Laboratory data

formula	order-disorder temperature (measured) [K]
AgBiS2 (P-3m1, roughly, of Ag and Bi)	470